BaHf0.331Zr0.669S3 exhibits a band gap of 1.88 eV.

GaZr2 has a band gap of 0 eV. It is a metal.

BaHf0.54Zr0.46S3 is a semiconductor whose band gap is approximately 1.94 eV.

Zirconium monosulfide (ZrS) is a metal, with no band gap.

Zirconium disilicide (ZrSi2) has a band gap of 0 eV. It is a metal.

EuZrS3 is a semiconductor with a band gap of 1.09 eV.